Bandgap
- PuC: 0 eV
- CeB2Rh2C: 0 eV
- Rb2HC3N3O3: 4.96 eV
- Ag2CO3: 2.5 eV